IrV2 has a band gap of 0 eV. It is a metal. Ge5Ir3La2 is metallic, so its band gap is 0 eV.